Table 3. Band gap of some solids
Material	Eg (eV)
BaHf0.331Zr0.669S3	1.88
BaCdGeS4	2.58
BaFe2(PO4)2	1.5
BaHgSnSe4	1.98